Reported measurements

[lab-measured] CeFe2Al10 (Cmcm, towards 0 K, from the heat capacity, on a polycrystal): Sommerfeld coefficient = 14 mJ/(mol K²)
[lab-measured] LiBi (P4/mmm, at a low temperature, from the heat capacity, on a single crystal): Sommerfeld coefficient = 2.9 mJ/(mol K²)
[lab-measured] SrSnP (P4/nmm, by heat capacity, on a single crystal): Sommerfeld coefficient = 2.8 mJ/(mol K²)
[lab-measured] Co3In2S2 (R-3m, from the heat capacity, on a single crystal): Sommerfeld coefficient = 42 mJ/(mol K²)
[lab-measured] ThBe13 (Fm-3c, from the heat capacity): Sommerfeld coefficient = 7.1 mJ/(mol K²)
[lab-measured] CePd2Si2 (I4/mmm, with that of non-magnetic LaPd₂Si₂ subtracted, above 1.4 K, from the specific heat, on a single crystal): Sommerfeld coefficient = 131 mJ/(mol K²)
[lab-measured] YB6 (Pm-3m, from 1.2 to 7.5 K, from the normal state's heat capacity, on a single crystal): Sommerfeld coefficient = 4.1 mJ/(mol K²)
[lab-measured] Al8Fe4Np (I4/mmm, from the specific heat, on a polycrystal): Sommerfeld coefficient = 183 mJ/(mol K²)
[lab-measured] TlNi2S2 (I4/mmm, below 6 K, from the heat capacity, on a single crystal): Sommerfeld coefficient = 31 mJ/(mol K²)
[lab-measured] Mn3SnC (Pm-3m, roughly, at low temperatures, from the heat capacity, on a polycrystal): Sommerfeld coefficient = 36 mJ/(mol K²)
[lab-measured] CoIn8Y2 (P4/mmm, on a polycrystal): Sommerfeld coefficient = 12 mJ/(mol K²)
[lab-measured] LaPt4Ge12 (Im-3, by relaxation calorimetry, on a polycrystal): Sommerfeld coefficient = 80 mJ/(mol K²)